How wide is the forbidden gap in BAs? It's about 1.82 eV.

ThPt2B2C has a forbidden gap of 0 eV. It is a metal.